AgGaSe2
Energy gap: 1.8 eV

In0.8Ga1.2HgSe4
Energy gap: 1.89 eV

EuGa2Te4
Energy gap: 1.1 eV

Ga2Se3 (sphalerite)
Energy gap: 1.98 eV

Al0.4Ga0.6Sb
Energy gap: 1.16 eV

InGaZnO4
Energy gap: 3.5 eV